With a band gap of 1.83 eV, Rb2Ag2GeSe4 is a semiconductor.

For LiEuPSe4, the band gap is 2.0 eV.

For CuBi(PSe3)2, the band gap is 1.2 eV.

The valence and conduction bands of Cu2.10Zn1.02Ge0.77Si0.20Se4 are separated by approximately 1.41 eV.